## InAs (F-43m, film, 10 K): Average saturation magnetic moment per doped Fe atom at 10 K, with 8% of In replaced by Fe (electron-doped, ferromagnetic film; the average includes paramagnetic and Fe-rich zinc-blende regions)
Experimental results
value: 1.7 muB per Fe atom

## Fe (Fm-3m, film, (100) face, 110 K): Film-averaged net spin moment per Fe atom of fcc Fe(001) films 5 to 10 monolayers thick on Cu(100) at 110 K, with a ferromagnetic surface region; down from 2.8 muB at up to 4 monolayers
Experimental results
value: 0.8 muB per Fe atom

## Al(FeB)2 (Cmmm, powder, 20 K): Ordered moment per Fe atom in ferromagnetic AlFe2B2 at 20 K, with all Fe moments parallel along the a axis (propagation vector k = 0); uncertainty 0.3 muB
Experimental results
value: 1.4 muB per Fe atom

## Al(FeB)2 (Cmmm, polycrystal): Low-temperature saturation magnetization of ferromagnetic AlFe2B2, per Fe atom
Experimental results
value: 1 muB per Fe atom

## InAs (F-43m, film, 10 K): Average spin magnetic moment per Fe atom at 10 K in a 10 T field, with 5% of In replaced by Fe (ferromagnetic and paramagnetic regions together)
Experimental results
value: 1.6 muB per Fe atom

## Fe (Fm-3m, film, (100) face, 110 K): Spin moment per Fe atom of fcc Fe(001) films up to 4 monolayers thick on ferromagnetic Co(100) at 110 K, where the whole film is ferromagnetic and high-spin; the average falls to 1.1 muB at 5 to 10 monolayers
Experimental results
value: 3 muB per Fe atom

## InAs (F-43m, film, 20 K): Average spin magnetic moment per Fe atom at 20 K in a 5 T field (not fully saturated), with 10% of In replaced by Fe
Experimental results
value: 2.8 muB per Fe atom